Band gap
- gallium orthophosphate (GaPO4): 7.1 eV
- Li5GaSe4: 3.2 eV
- gallium monosulfide: 2.5 eV
- lithium gallium diselenide (LiGaSe2): 3.57 eV